Measured properties

- BaTiO3 (R3m): Ferroelectric ordering (Curie) temperature with 9% of Ti replaced by Sn, where the transitions between the rhombohedral and cubic phases merge into one dielectric anomaly; down from a Curie point of 130 C in undoped BaTiO3: value (experimental) 57 degrees C
- SrTiO3 (Pm-3m): Ferroelectric Curie temperature (permittivity peak) of SrTiO3 with 75% of the Sr replaced by Ba: value (experimental) 37 degrees C